CdTe
Band gap: 1.48 eV

ZnCd3O4
Band gap: 2.8 eV

Cs2CdGe3S8
Band gap: 3.38 eV

Zn5CdSe6
Band gap: 2.43 eV